| Material | Eg (eV) |
|---|---|
| Nb2CCl2 | 0 |
| MnC2(SN)2 | 4.2 |
| Bi2O2NCN | 1.8 |
| KC8 | 0 |
| FeC2(SN)2 | 3.2 |
| Ti3SiC2 | 0 |
| LuB2C2 | 0 |
| Cr7C3 | 0 |
| Y2C2Cl2 | 0 |
| C8H22N2O20 | 4.01 |